Another example is CsLiMoO4, with a band gap of 4.2 eV.

LiMn2O4 is known to have a band gap of about 1.2 eV.

The accepted value for the band gap of Li2O is 8.0 eV.

LiInTe2 is a semiconductor with a band gap of 1.5 eV.

Take the band gap of LiCdP to be 1.3 eV.

LiGe2N3 has a 4.16 eV band gap.